Table 9. Forbidden gap of some solids
Material	E_g (eV)
RuBi3	0
BiGdO3	2.25